Take the bandgap of BeS to be 5.5 eV.

CeBe₁₃ is metallic, so its bandgap is 0 eV.

Cd0.99Be0.01Te possesses a bandgap of 1.53 eV.

The accepted value for the bandgap of KBe₂BO₃F₂ is 8.43 eV.